It takes 3.26 eV to lift an electron across the band gap of antimony dioxide (SbO2).

Bi3SbO7 is a semiconductor whose band gap is 2.71 eV.

For Gd2FeSbO7, the band gap is approximately 2.15 eV.

The accepted value for the band gap of trirubidium antimonide (Rb3Sb) is around 1.0 eV.

It takes approximately 0.82 eV to lift an electron across the band gap of trimagnesium diantimonide (Mg3Sb2).

The band gap in KSb amounts to approximately 0.9 eV.

Ba3SnSb2Se8 is characterized by a band gap of about 0.97 eV.

SrRu4Sb12 has a band gap of 0 eV. It is a metal.

Ba2AlSbS5 is a semiconductor. Its band gap is about 2.57 eV.

PbSb2S4 has a band gap of approximately 1.13 eV.